Band gap
- praseodymium orthochromite (PrCrO3): 3.2 eV
- K2Pb3C3O9F2: 4.32 eV
- calcium ruthenium trioxide (CaRuO3): 0 eV
- trivanadium pentoxide: 0.62 eV
- beryllium silicate (Be2SiO4): 8.5 eV
- K2V3O8: 0.5 eV